Experimental results

- In4Sn3O12 (R-3): unit cell (measured) a = 9.481 Å, c = 8.845 Å
- Ti3SnC2 (P63/mmc, polycrystal): unit cell (measured) a = 3.134 Å, c = 18.641 Å
- PdS (P42/m): unit cell (measured) a = 6.429 Å, c = 6.611 Å, 17.08 Å³ per atom
- KTaGeO5 (Pna21): unit cell (measured) a = 13.386 Å, b = 6.658 Å, c = 10.997 Å, 15.31 Å³ per atom
- C6H14O5NCl (P21, 295 K): unit cell (measured) 8.72 Å³ per atom
- In2Te5 (C2/c): unit cell (measured) 35.19 Å³ per atom
- Ba2NaNi3O6 (Fmmm): unit cell (measured) a = 8.31 Å, b = 11.22 Å, c = 14.397 Å, 13.98 Å³ per atom
- TmMg (Pm-3m): unit cell (measured) a = 3.749 Å, 26.35 Å³ per atom
- Mg2.97Mn0.03Sb0.69Bi1.3Te0.01 (P-3m1): unit cell (measured) a = 4.608 Å, c = 7.327 Å
- AgCl (Fm-3m): unit cell (measured) a = 5.546 Å, 21.33 Å³ per atom
- C10H7 (P1, 293 K): unit cell (measured) 9.76 Å³ per atom
- Tb2Ge2O7 (P41212): unit cell (measured) a = 6.855 Å